Ba2FeSbS5
Band gap: 0.95 eV

Pb2.8SBr1.8I1.9
Band gap: 2.29 eV

Pb5Sb8S17
Band gap: 1.5 eV

Cu2ZnSn0.3Ge0.7S4
Band gap: 1.98 eV

Hg3S2Cl2
Band gap: 2.56 eV

KAgCdS2
Band gap: 1.92 eV

Tl3AsS4
Band gap: 1.8 eV

AgZnPS4
Band gap: 2.76 eV

Ga2Sn2S5
Band gap: 2.14 eV

K6Sb12O18(SbS3)2
Band gap: 2.25 eV